Bandgap
- In0.7Ga0.3As: 0.58 eV
- LaIn3: 0 eV
- InTe: 0.22 eV
- InTl: 0 eV
- AgGa0.5In0.5Se2: 1.4 eV
- Gd2InSbO7: 2.9 eV